The accepted value for the band gap of lanthanum orthotellurate is approximately 4.3 eV.

Take the band gap of ditellurium bromide to be 0.6 eV.

How wide is the band gap in Hg3In2Te6? It's 0.72 eV.

Ge(BiTe2)2 is a narrow-gap material whose band gap is 0.2 eV.